Ag2Mo3Te3O16
Band-gap energy: 2.85 eV

TaPdTe5
Band-gap energy: 0 eV

CdTe
Band-gap energy: 1.48 eV

Cd0.9Be0.1Te
Band-gap energy: 1.72 eV

Ge2Sb2Te5
Band-gap energy: 0.5 eV

Te2V2O9
Band-gap energy: 2.0 eV